Al5C3N is a semiconductor. Its bandgap is approximately 2.2 eV. Na2HC3N3O3 and C4H10N2O4 have bandgaps of 5.06 and 5.1 eV, respectively. The bandgap of C18H14N2O2S2 is 2.46 eV.